For CdEr2S4, the band gap is approximately 1.8 eV. EuCdGeSe4 and CdI2 have band gaps of 2.25 and 3.5 eV, respectively. CdIn2S4 is a semiconductor with a band gap of around 2.28 eV. Another example is Cd0.95Mn0.05Te, with a band gap of around 1.66 eV. Consider Cd0.95Be0.05Te, which has a band gap of approximately 1.64 eV.